Table 7. Band gap of some solids
Material	E_g (eV)
Cs3Bi2Br9	2.54
CsZn0.25W1.75O6	3.5